| Compound | Eg (eV) |
|---|---|
| SrMnGe2O6 | 3.39 |
| SrScCuS3 | 2.24 |